Task: give the experimental result for Ta4BTe8 (Pbam).
Answer: unit cell a = 11.016 Å, b = 16.755 Å, c = 3.564 Å, 25.30 Å³ per atom

Q: What unit cell has been measured for Sb (Cmce, film, 1 layer)?
A: a = 4.32 Å, c = 4.69 Å.

Q: What unit cell has been measured for C6H11AlCl2O (P-1, 120 K)?
A: 10.52 Å³ per atom.

Task: give the experimental result for CuS2 (P21, 293 K).
Answer: unit cell 15.50 Å³ per atom

Q: What unit cell has been measured for Mn5P4H10O20 (C2/c, 298 K)?
A: 9.71 Å³ per atom.

Task: give the experimental result for LaGaGe (I41md, powder, LaPtSi-type tetragonal, 300 K).
Answer: unit cell a = 4.354 Å, c = 14.581 Å

Q: What unit cell has been measured for PtC8O6N8H14 (P21/c, 293 K)?
A: 10.29 Å³ per atom.

Q: What unit cell has been measured for PbMg0.2Nb0.4Ti0.4O3 (P4mm, tetragonal perovskite, 300 K)?
A: a = 4.003 Å.

Q: What unit cell has been measured for Ca2GeO4 (I41/acd, powder, Ruddlesden-Popper n=1, octahedrally rotated, 300 K)?
A: a = 5.236 Å, c = 23.817 Å.

Task: give the experimental result for H4PbC2SO3F (C2/c, 150 K).
Answer: unit cell 11.09 Å³ per atom

Q: What unit cell has been measured for SeBr (P21/c)?
A: a = 7.345 Å, b = 14.282 Å, c = 4.974 Å.

Q: What unit cell has been measured for Sr3AlAs3 (Cmce, 200 K)?
A: c = 12.687 Å.

Task: give the experimental result for CaAgAs (P-62m, powder, hexagonal P-62m).
Answer: unit cell a = 7.204 Å, c = 4.27 Å

Q: What unit cell has been measured for ZrNi2 (Fd-3m)?
A: a = 6.925 Å, 13.84 Å³ per atom.

Task: give the experimental result for AgTe4Au (P2/c).
Answer: unit cell 27.63 Å³ per atom

Q: What unit cell has been measured for Eu2O2S (P-3m1, powder)?
A: a = 3.872 Å.

Task: give the experimental result for CeMn2Ge0.4Si1.6 (I4/mmm, 6 K).
Answer: unit cell a = 4.005 Å, c = 10.55 Å

Task: give the experimental result for Zr2Fe0.8Cu0.2 (I4/mcm).
Answer: unit cell a = 6.467 Å, c = 5.5 Å

Q: What unit cell has been measured for K0.95Na0.95Li0.1Nb2O6 (Pm, 280 K)?
A: a = 4.015 Å, b = 3.943 Å, c = 3.987 Å.

Q: What unit cell has been measured for CsLa2CuSe4 (Cmcm)?
A: a = 4.313 Å, b = 14.959 Å, c = 14.798 Å, 29.83 Å³ per atom.

Q: What unit cell has been measured for BaMo(PO4)2 (C2/m, powder, 2 K)?
A: a = 8.178 Å, b = 5.278 Å, c = 7.802 Å.

Task: give the experimental result for Ba3Nb2ZnO9 (Pm-3m).
Answer: unit cell a = 4.094 Å

Task: give the experimental result for Sr5Nb5O17 (Pnn2, 296 K).
Answer: unit cell a = 5.674 Å, b = 32.456 Å, c = 3.995 Å, 13.62 Å³ per atom

Task: give the experimental result for FeS2 (Pa-3).
Answer: unit cell a = 5.417 Å